For CuAl0.5Ga0.5Se2, E_g = 2.21 eV.

The band gap of In0.8Ga1.2HgSe4 is 1.89 eV.

TlSe possesses a band gap of 0.74 eV.

The band gap is 3.1 eV in Al₂Se₃, against 1.49 eV in Ba₂CoO₂Ag₂Se₂.

BeSe is characterized by a band gap of approximately 4.2 eV.

CsCdYSe₃ is a semiconductor whose band gap is 2.54 eV.

CdIn₂Se₄ (α) (E_g = 1.51 eV) is a semiconductor.

The band gap is 2.06 eV in Cu₃PS₃Se, against 1.1 eV in ZrSe₃.